Experimental results

- CaF2 (Fm-3m): Peak wavelength of the A absorption band (6s2 to 6s6p, 1S0 to 3P1) of dilute Pb2+ replacing Ca in CaF2, an impurity transition inside the host's band gap: the longer-wavelength component of a doublet whose other peak is at 201.1 nm (Pb amount not stated): value (measured) 204.8 nm
- TiAl (P4/mmm): Basal edge a of the four-atom face-centred L1_0 cell (sqrt(2) times the primitive a) of TiAl with about 11 at.% Zr and 47 at.% Al; Zr-free TiAl has 0.4000 nm: value (measured) 0.408 nm